compound & method & value [at.% Cr] \\
\hline
Al3Pd2 (P-3m1): Solid solubility limit of Cr in trigonal Al3Pd2 (the Al-Pd delta phase): the largest Cr content, in percent of all atoms, at which the phase keeps its structure, from a phase-diagram study with isothermal sections at 930-1020 degC & experiment & 4 \\